Q: What magnetic order has been measured for CeCoGe3 (I4mm, tetragonal BaNiSn3 type, 2 K)?
A: antiferromagnetic.

Q: What magnetic order has been measured for CeRhAl4Si2 (P4/mmm, powder, tetragonal KCu4S3 type, 3.2 K)?
A: antiferromagnetic.

Q: What magnetic order has been measured for CrPSe3 (C2/m, an incommensurate spin-density wave, at 25 K, by neutron diffraction, on a powder)?
A: antiferromagnetic.

Task: give the experimental result for HfFeGe (P-62m, a Pauli paramagnet, down to 3 K, from the magnetic susceptibility, on a polycrystal).
Answer: magnetic order none

Q: What magnetic order has been measured for MgMnGe (P4/nmm, at 2 K, by neutron diffraction)?
A: antiferromagnetic.

Task: give the experimental result for Ce2Co3Ge5 (Ibam, down to 2 K, from magnetic susceptibility and specific heat, on a polycrystal).
Answer: magnetic order none

Q: What magnetic order has been measured for PrLuSe3 (Cmcm, down to 2 K, by magnetic susceptibility, on a powder)?
A: none.

Task: give the experimental result for K2V3O8 (P4bm, with nearest neighbours alternating within the layers, by neutron scattering, at low temperature).
Answer: magnetic order antiferromagnetic